The band gap of PdRhO2 is 0 eV, as it is metallic. The band gap of LaRh3Si2 is 0 eV, as it is metallic. EuRhIn is a metal (E_g = 0 eV). RhTa is a metallic conductor, and has no band gap. For RhBi2, the band gap is zero. For CeRhSn, the band gap is zero. RhSe3 has a band gap of around 0.7 eV. Ytterbium dirhodium disilicide (YbRh2Si2) is a metallic conductor, and has no band gap. Take the band gap of rhenium sulfide selenide to be 1.39 eV. For Re24Sc5, the band gap is zero.